Laboratory data

Researchers measured Li2MnO3 (C2/m, from the magnetic susceptibility, on a polycrystal) and found that its Curie-Weiss temperature is -44 K.

Researchers measured Dy2CoGa8 (P4/mmm, along c, with the field along [001], from the magnetic susceptibility, on a single crystal, for Dy) and found that its Curie-Weiss temperature is -6 K.